The accepted value for the band gap of CeClO is 3.05 eV.

CePd2In is a metal ($E_g$ = 0 eV).